| Material | Band gap (eV) |
|---|---|
| Hg0.8Cd0.2Te | 0.17 |
| cadmium telluromolybdate (CdMoTeO₆) | 3.59 |
| bismuth tellurobromide | 0.62 |
| Pb0.975Na0.025Se0.5S0.25Te0.25 | 0.28 |